It takes 2.22 eV to lift an electron across the bandgap of Cu6PS5Cl. K10Zn4Ge4S17 has a bandgap of approximately 3.34 eV.